Take the gap of Cs2Sn2IBr5 to be approximately 1.71 eV.

Tl2TeI6 is known to have a gap of 1.47 eV.

What is the gap of Ce3I(SiS4)2? It is 2.92 eV.

It takes 1.4 eV to lift an electron across the gap of CsSnI2Br.

For Te2I, the gap is approximately 0.69 eV.

Sn2SbS1.8Se0.2I3 exhibits a gap of 1.6 eV.